Laboratory data

As measured, Y0.9Sc0.1PO4 (I41/amd, 295 K) is found to have a unit cell of a = 6.867 Å, c = 6.007 Å.
As measured, AsS (P21/c, 293 K) is found to have a unit cell of 24.95 Å³ per atom.